| Compound | Bandgap (eV) |
|---|---|
| SiP | 1.71 |
| ZrRuP | 0 |
| FeP4 | 0.32 |
| GaP0.2As0.8 | 1.65 |